| Crystal | Energy gap (eV) |
|---|---|
| Cs₄PbBr₆ | 3.9 |
| PbGa₂GeS₆ | 2.37 |
| Ag₂PbGeS₄ | 1.68 |
| PbFe0.5Nb0.5O3 | 2.67 |
| Pb0.6Ge0.4Se | 0.4 |
| Pb3.0SBr2.6I1.5 | 2.33 |